[measured] LiNbO3 (R3c, at constant electric field, at about 296 K, from ultrasonic velocities, on a single crystal of nearly congruent composition): elastic constant C44 = 59.7 GPa
[measured] MgO (Fm-3m, rock salt, 300 K): elastic constant C44 = 157.1 GPa
[measured] CdTe (F-43m, 300 K): elastic constant C44 = 20.18 GPa